Laboratory data

Task: give the experimental result for Be12Mo (I4/mmm).
Answer: unit cell c = 4.232 Å